V5O9 ($E_g$ = 0.2 eV) is a narrow-gap material.

With an energy gap of approximately 1.8 eV, CeVO4 is a semiconductor.

VC is a metal, with no energy gap.

The energy gap of Lu0.5Pr0.5VO4 is approximately 3.21 eV.